What is the band gap of CuAuSe4? It is approximately 0.52 eV.

NdCuO2 has a 3.14 eV band gap.